| Compound | E_g (eV) |
|---|---|
| PbSeO4 | 4.3 |
| NaSbSe2 | 1.3 |
| RbHgSbSe3 | 1.75 |
| Dy4Ti(SeO)4 | 0.31 |
| KAgPSe3 | 2.39 |
| MgGa2Se4 (I-4) | 2.96 |